Measured properties

As measured, H16PdC6N2Cl2 (Cc, 100 K) is found to have a unit cell of 9.48 Å³ per atom.
As measured, Rb2LaNb2ClO7 (P4/mmm, powder) is found to have a unit cell of a = 3.887 Å, c = 14.91 Å.
As measured, H4C6BrNO2 (P21/c, 120 K) is found to have a unit cell of 11.62 Å³ per atom.
As measured, BaTi0.872Sc0.128O2.938 (P63/mmc, 6-layer polytype, 295 K) is found to have a unit cell of a = 5.757 Å, c = 14.095 Å.